Experimental results

compound, source, unit cell
AcCl3 (P63/m), experimental, "a = 7.63 Å, c = 4.56 Å, 28.74 Å³ per atom"
"C10H6Br2CuI4N2 (P21/c, 293 K)", experimental, b = 8.569 Å
"BaTe4O9 (C2/c, 293 K)", experimental, 16.88 Å³ per atom
"Rb2Zn2P3H3O12 (P21/c, 120 K)", experimental, 13.72 Å³ per atom
"Gd2Mo4O15 (P-1, 296 K)", experimental, 15.09 Å³ per atom
"LiFeSi2O6 (C2/c, 298 K)", experimental, 10.42 Å³ per atom
"Nd2Fe2Se2O3 (I4/mmm, powder)", experimental, c = 18.441 Å
"C15H6F3NOS2 (P-1, 93 K)", experimental, 11.50 Å³ per atom